| Compound | E_g (eV) |
|---|---|
| Sr2ZnSn2OS6 | 3.52 |
| Sr(RuO3)2 | 0.4 |